The gap of KHg is 0 eV, as it is metallic. For KC₈, the gap is zero. Take the gap of KEuSiS₄ to be 1.72 eV. KTbSe₄ is characterized by a gap of around 1.65 eV. Consider KBr, which has a gap of about 7.4 eV. The valence and conduction bands of KP₁₅ are separated by 1.8 eV. KSb₅S₈ is known to have a gap of about 1.82 eV. With a gap of 2.51 eV, K₆CdTe₄ is a semiconductor. K₂ZnSe₂ and KF have gaps of 3.4 and 10.8 eV, respectively.